The valence and conduction bands of LN (LiNbO3) are separated by 4.0 eV. SmZnAsO and Sb5O7I have energy gaps of 1.9 and 3.3 eV, respectively. The conduction band of Pr0.5Sr0.5MnO3 lies 0.3 eV above its valence band. The energy gap in bismuth oxyfluoride (BiOF) amounts to 3.6 eV. Consider PbVO2(SeO3)F, which has an energy gap of about 2.69 eV.